Tl₂Hg₃S₄ is a semiconductor. Its bandgap is 2.05 eV.

Lanthanum monosulphide is a metallic conductor, and has no bandgap.

Antimony(III) sulfide (Sb₂S₃) has a 1.7 eV bandgap.

The bandgap of Cu2ZnSn0.3Ge0.7S4 is 1.98 eV.